Measured properties

Task: give the experimental result for Sr8Fe8O23 (I4/mmm, at low temperature).
Answer: magnetic order antiferromagnetic

Q: What magnetic order has been measured for CrPS4 (C2/m, with ferromagnetic layers coupled antiferromagnetically, at 3 K, by neutron diffraction, on a powder and a single crystal)?
A: antiferromagnetic.

Task: give the experimental result for YCo4B (P6/mmm, at 4 K, from magnetisation measurements, on a polycrystal).
Answer: magnetic order ferromagnetic

Q: What magnetic order has been measured for U2Pd2In (P4/mbm, at 10 K, by neutron diffraction)?
A: antiferromagnetic.